LaN₅Si₃ has a 4.5 eV band gap.

The band gap of SrLaCuS₃ is 1.86 eV.

The band gap of La₃Ir₃O₁₁ (0.06 eV) is narrower than that of La₃SnGa₅O₁₄ (4.6 eV).

The accepted value for the band gap of La₂NiO₄ is around 4.0 eV.

LaMg is a metal ($E_g$ = 0 eV).